Reported measurements

LaSb (Fm-3m): Pressure at which rock-salt (B1) LaSb transforms on compression to a primitive tetragonal (distorted CsCl-type, P4/mmm) phase, approximate | experimental | value 11 GPa